For NbPtGe, the forbidden gap is zero.

What is the forbidden gap of LaGe₂? It has none, as it is a metal.